The valence and conduction bands of Cu2ZnSnSe4 are separated by 1.0 eV. For Ba2ZnS3, the band gap is 3.18 eV.